FeC₂(SN)₂
Band gap: 3.2 eV

FeGa₅U
Band gap: 0 eV